Consider AgBiSeO, which has a band gap of 0.95 eV. Bismuth pyrostannate (Bi2Sn2O7) has a 2.75 eV band gap.